Gap
- Ti₃Sb: 0 eV
- SnZr0.58Ti0.42Se3: 0.78 eV